Energy gap
- BiOBr0.875I0.125: 2.0 eV
- BiMn2O5: 1.2 eV
- Bi2Ti4O11: 3.24 eV
- YbV2BiO8: 2.6 eV